The band gap is 0 eV for UNi2Ge2, 3.52 eV for Sr3GeOSe4, 2.62 eV for Nd4(GeS4)3, 3.33 eV for CsBa2GeS4Cl, 1.21 eV for GeS0.15Se0.85 and 0.71 eV for Mg2Ge0.8Si0.2.